Experimental results

[measured] LuPO4 (I41/amd, as a Hill average, from the elastic constants): transverse speed of sound = 3.35 km/s
[measured] Ti3GeC2 (P63/mmc, at room temperature, by ultrasonic pulse echo, on a polycrystal): transverse speed of sound = 5.06 km/s
[measured] Cu0.2Ag0.8InTe2 (I-42d, 295 K): transverse speed of sound = 1.57 km/s
[measured] B4C (R-3m, polycrystal): transverse speed of sound = 8.897 km/s